What is the band gap of Cu2.06Zn1.02Ge0.57Si0.41Se4? It is about 1.54 eV. Mg2Si's band gap is about 0.78 eV. For Ba8Si46, the band gap is zero. For Sr3MgSi2O8, the band gap is about 5.96 eV.